The forbidden gap is 4.27 eV in CsPb₂Cl₅, against 2.26 eV in CsSnCl1.5Br1.5. It takes 3.17 eV to lift an electron across the forbidden gap of cesium hexachlorouranate(IV) (Cs₂UCl₆). With a forbidden gap of about 1.2 eV, CuTe₂Cl is a semiconductor. The forbidden gap of yttrium sesquichloride is approximately 1.14 eV. CeRh₂As₂ is a metallic conductor, and has no forbidden gap.